compound & method & value [% of Mg replaced by Sc] \\
\hline
MgB2 (P6/mmm): Sc-rich edge of the miscibility gap in Mg1-xScxB2 reacted at 950 to 1280 degC (uncertainty 1 percentage point); between about 2% and 12% Sc, samples separate into Sc-poor and Sc-rich phases, and a solid solution forms from 12% to 27% & experiment & 12 \\